| Compound | Gap (eV) |
|---|---|
| CsBiGeS4 | 2.28 |
| Cu3YS3 | 1.78 |
| SrTmCuS3 | 2.57 |
| BaAl2S4 | 4.1 |
| Cu2ZnSiS4 | 3.04 |
| Cu2EuGeS4 | 2.32 |